[measured] DyMnSi (Pnma, give or take 0.2, at 2 K, by neutron diffraction, on a powder, for Dy): ordered moment = 9.1 μB
[measured] LaYbO3 (Pnma, powder, for Yb, 1.5 K): ordered moment = 0.87 μB